With a bandgap of 3.8 eV, Rb2LiVO4 is a wide-gap material.

LiGe2N3 possesses a bandgap of 4.16 eV.

For LiMo6S8, the bandgap is zero.

Going from LiGa0.55In0.45Te2 to LiGaSe2, the bandgap rises from 1.84 eV to 3.57 eV.

Li2HgGeSe4 (E_g = 2.27 eV) is a semiconductor.